The band gap is 0 eV for Ca3Ir4Sn13, 6.0 eV for calcium diiodide, 0 eV for CaRbFe4As4, 0 eV for Ca3PbN, 3.44 eV for CaMnGe2O6, 1.19 eV for Li3CaMnN3, 10.5 eV for calcium dichloride (CaCl2), 0.9 eV for dicalcium silicide, 1.55 eV for calcium nitride (Ca3N2) and 1.43 eV for CaFeOS.